Values from experiment

## CdSe (P63mc): Height of the deep Cu acceptor level above the valence band maximum in Cu-doped CdSe (dilute Cu)
Measured results
value: 1.05 eV

## TiSi2 (Fddd, film): Activation energy of the solid solubility of As in TiSi2, from a Boltzmann fit (prefactor 1.06e25 atoms/cm3) for anneals at 600-800 °C; positive means that dissolving As costs energy, so the solubility rises with temperature
Measured results
value: 1 eV

## Si (Fd-3m): Depth of the donor level of interstitial (not substitutional) Cr below the conduction band edge in Cr-doped Si
Measured results
value: 0.22 eV

## KBr (Fm-3m): Trigonal ([111] shear) deformation potential of the 8.9 eV reflection structure, assigned to an L-point transition above the fundamental gap; per unit trigonal strain, as printed (the abstract states no sign convention)
Measured results
value: 0.58 eV

## Ga2S3 (Cc, 10 K): Depth below the conduction band edge of the deep native donor level in undoped monoclinic Ga2S3, from which the red 1.93 eV donor-acceptor emission starts at 10 K; linked to S vacancies by interpretation of the luminescence, not by direct identification
Measured results
value: 1.1 eV

## FeS (P63/mmc, 295 K): Approximate room-temperature band gap of FeS in the troilite (P-62c) structure, which opens when the metallic high-temperature NiAs-type (P63/mmc) phase distorts
Measured results
value: 0.04 eV

## Ag2Te (P21/c): Depth below the conduction-band minimum, at 0 K, of the acceptor level that a Te excess (Ag deficiency, ascribed to Ag vacancies, site not resolved) creates in p-type Ag2Te; positive means below the band edge, and the depth falls by 7e-5 eV per K on warming
Measured results
value: 0.03 eV

## CdS (P63mc): Ionisation energy (vacuum level minus valence-band maximum, positive when the band lies below vacuum) of a CdS surface by photoemission, quoted from earlier work as the single experimental value for comparison with the nonpolar (10-10) and (11-20) faces. The table does not say which face was measured
Measured results
value: 7.26 eV

## Nb2O5 (Pbam, nanostructure): Optical band gap of oxygen-deficient orthorhombic Nb2O5-x, with oxygen vacancies made by annealing in hydrogen at 500 °C (vacancy content not given); it is 0.09 eV lower than the 3.35 eV of the untreated film, a change the authors call negligible
Measured results
value: 3.26 eV

## SiC (P63mc, 4-layer polytype, film): depth below the conduction band edge of the (2-/-) acceptor level of the carbon vacancy in 4H-SiC, Z2 trap, assigned to the pseudocubic site
Measured results
value: 0.64 eV

## Mn2V2O7 (C2/m, film): Narrowing of the optical band gap of beta-Mn2V2O7 when 10% of the Mn is replaced by Cu (Mn1.8Cu0.2V2O7), relative to the undoped film; positive means a smaller gap. Approximate: reported as slightly more than 0.1 eV
Measured results
value: 0.1 eV

## GaP (P63mc, nanostructure, 295 K): Room-temperature photoluminescence peak energy (an absolute energy, not a shift) of a wurtzite GaAs/GaP axial superlattice in a nanowire, with 100 periods of nominally 3 nm GaAs and 3 nm GaP. Its interfaces are (0001), not (11-20). The peak lies below the weak GaP-related emission at about 2.1 eV, and is tentatively assigned to the superlattice's type-I transition
Measured results
value: 1.66 eV

## InP (F-43m): Depth of the Ti4+/Ti3+ deep donor level below the conduction band minimum in Ti-doped n-type InP; positive means inside the gap
Measured results
value: 0.56 eV

## SiC (P63mc, 6-layer polytype, 4 K): Energy of the excited level of a dilute Mo dopant above its own ground level in 6H-SiC (zero-phonon line of the internal transition, assigned to Mo5+ on the hexagonal Si site; not a distance from a band edge)
Measured results
value: 1.1057 eV

## MgO (Fm-3m, 10 K): Peak photon energy of the luminescence band that about 100 ppm Be adds to MgO, from electrons recombining with holes trapped next to substitutional Be ([Be]+ centre), at 10 K; it lies below the host's 7.83 eV band gap and is not a band edge
Measured results
value: 6.2 eV

## GaAs (F-43m, film, 0 K): Allowed direct gap (valence-band top to the Gamma-derived conduction state, above the minimum gap) of the (GaAs)6/(AlAs)6 (001) superlattice (n = 6), measured and extrapolated to 0 K
Measured results
value: 2.03 eV

## CdS (P63mc): Electron affinity (vacuum level minus conduction-band minimum, positive when the band lies below vacuum) of a CdS single-crystal surface cleaved in high vacuum, +/-0.3 eV. CdS cleaves on the nonpolar (10-10) and (11-20) planes; the abstract does not say which of them was measured
Measured results
value: 4.8 eV

## LaSn3 (Pm-3m, polycrystal): Activation enthalpy for jumps of dilute 111Cd tracer atoms on the Sn sublattice of LaSn3 at its Sn-rich phase boundary, attributed to Sn vacancies (±0.05 eV). It is an Arrhenius barrier for vacancy-mediated impurity diffusion, not the Sn-vacancy formation energy alone
Measured results
value: 1.29 eV

## C (Fd-3m): Activation energy for migration of the neutral <001>-split carbon self-interstitial (R2 centre) in diamond (barrier height, positive; uncertainty 0.2 eV), from its annealing out near 700 K
Measured results
value: 1.6 eV

## GaN (P63mc, wurtzite, 4.2 K): valence-band deformation potential C4 = D4
Measured results
value: -5 eV

## CsI (Pm-3m, film, 78 K): Hydrostatic (volume, not biaxial) deformation potential of the first, lowest exciton peak of CsI at 78 K, from its linear shift with pressure; negative means the peak falls in energy on dilation and rises under compression
Measured results
value: -2.1 eV

## GaN (P63mc): Acceptor level (-/0) of isolated Be on a Ga site in GaN, second polaronic state (Be1): height above the valence band maximum at low temperature; dilute Be (up to 2e19 cm-3)
Measured results
value: 0.33 eV

## Lu2SiO5 (P21/c, nanostructure): Photon energy of the Ce3+ 5d to 4f emission band (470 nm) assigned to Ce on the 7-oxygen-coordinated Lu site of P21/c Lu2SiO5 with 1 at.% Ce; a transition between the dopant's own levels, not the host band gap
Measured results
value: 2.65 eV

## GaAs (F-43m, 300 K): Band-gap bowing parameter of GaAs1-xSbx at 300 K (positive: the gap lies below the straight line between GaAs and GaSb), the quadratic term of the empirical fit Eg = 1.42 - 1.9x + 1.2x^2 eV for Sb fraction 0 < x < 0.3
Measured results
value: 1.2 eV

## SrTiO3 (Pm-3m): depth below the Fermi level of the in-gap state of oxygen vacancies made by ultraviolet light near a cleaved (001) surface
Measured results
value: 1.3 eV

## TiO2 (I41/amd, film): Red shift of the optical absorption edge of anatase TiO2 after implanting 5e16 N ions/cm2 (70 keV, about 128 nm deep) and annealing, relative to the undoped film; positive means the edge moves to lower energy
Measured results
value: 0.06 eV

## CdS (P63mc): Effective activation energy (+/- 0.03 eV) for thermal quenching of the 2.1 eV emission from excitons trapped at isolated Te atoms on S sites in CdS; dilute Te
Measured results
value: 0.2 eV

## GaSe (P-6m2, film, 8 layers): Depth below the conduction-band minimum (positive = into the gap) of the donor level assigned to Si on a Ga site, in 8-layer GaSe with about 1e20 Si per cm3 (about 0.5% of Ga); approximate average of three capacitance techniques
Measured results
value: 0.25 eV

## BiClO (P4/nmm, nanostructure, 295 K): Height above the valence band maximum of a shallow defect level attributed to oxygen vacancies in BiOCl, from a 423 nm photoluminescence peak (0.07 to 0.23 eV below the conduction band in samples with apparent gaps of 3.00 to 3.16 eV; vacancy concentration not measured)
Measured results
value: 2.93 eV

## SiC (P63mc, 4-layer polytype): depth below the conduction-band edge of the donor level of dilute N on the cubic site of 4H-SiC
Measured results
value: 0.1 eV

## Nb (Im-3m): Migration energy of one Nb monovacancy in bcc niobium (height of the barrier for a jump to a neighbouring site, positive)
Measured results
value: 0.55 eV

## CdTe (F-43m, zincblende, 14 K): hydrostatic gap deformation potential
Measured results
value: -3.81 eV